Consider V₅O₉, which has a bandgap of about 0.2 eV. V₃Sb₂ is a metallic conductor, and has no bandgap. The conduction band of Rb₂LiVO₄ lies about 3.8 eV above its valence band. For Pb₂V₃Se₅O₁₈, the bandgap is 3.14 eV. V₃Sn is a metal, with no bandgap. How wide is the bandgap in Cs₂NaVCl₆? It's 2.64 eV.